V2GeN
Band gap: 0 eV

praseodymium orthovanadate
Band gap: 3.06 eV

V6C5
Band gap: 0 eV

potassium metavanadate
Band gap: 3.1 eV

vanadium(III) oxide
Band gap: 0.6 eV

potassium trivanadate
Band gap: 1.91 eV